The gap in europium(II,III) sulfide amounts to 1.7 eV.

For CuGa0.95In0.05S2, Eg = 2.41 eV.

The valence and conduction bands of CuInS0.4Se1.6 are separated by 0.99 eV.

Eg(CsGaS₃) = 2.78 eV.

LaS0.513Se0.487F exhibits a gap of 2.35 eV.

NaB₃P₂S₁₀ (Eg = 3.42 eV) is a wide-gap material.